What is the gap of Cu3NbS3.2Se0.8? It is 2.43 eV. The gap of Ag1.5Cu1.5PS4 is approximately 2.37 eV.